Cs3Sb1.48Bi0.52Cl9 is a semiconductor with a band gap of 2.83 eV. For CdCr2Se4, the band gap is approximately 1.3 eV.